For silver aluminum oxide (AgAlO2), the band gap is around 2.95 eV. Zr2Al has a band gap of 0 eV. It is a metal. What is the band gap of BaCo2Al9? It has none, as it is a metal. Cerium trialuminide (CeAl3) is a metal, with no band gap. V3Al has no band gap: it is a metal. Lanthanum aluminum germanide (LaAlGe) is a metal ($E_g$ = 0 eV).